According to lab measurements, TlAgTe (Pnma, 298 K) has a formation enthalpy of -62.8 kJ/mol.